| Material | Forbidden gap (eV) |
|---|---|
| Ga0.90In0.10Se | 1.92 |
| PbGa2S4 | 2.38 |
| Al0.2Ga0.8Sb | 0.94 |
| GaN | 3.4 |
| Lu3Ga5O12 | 5.53 |
| GaAs0.2Sb0.8 | 0.68 |